Li0.1Zn0.9Ge1.1Ga0.9N3's band gap is 3.1 eV. For LaGaS2O, the band gap is approximately 3.0 eV. With a band gap of about 2.89 eV, Zn0.07Ga0.93N0.93O0.07 is a semiconductor. GaInP2 is a semiconductor. Its band gap is 1.9 eV.